Band-gap energy
- CdGa₂S₄: 3.44 eV
- CsCdCl₃: 4.75 eV